E_g(lithium iron(III) diphosphate (LiFeP2O7)) = 2.58 eV. Barium molybdate(VI) is a wide-gap material. Its band gap is 4.43 eV.